The energy gap in EuCdGeSe4 amounts to 2.25 eV. KAgPSe3 is known to have an energy gap of 2.39 eV. Cd0.37Zn0.63Se and CaSe have energy gaps of 2.23 and 3.85 eV, respectively. Consider Tl0.8In0.8Sn0.2Se2, which has an energy gap of approximately 1.79 eV. UAsSe has no energy gap: it is a metal. Take the energy gap of SnS0.8Se1.2 to be 1.53 eV. Cu2GeS2.4Se0.6 is a semiconductor with an energy gap of 1.57 eV. Se (hexagonal)'s energy gap is 1.8 eV. The energy gap in KEuPSe4 amounts to around 1.88 eV.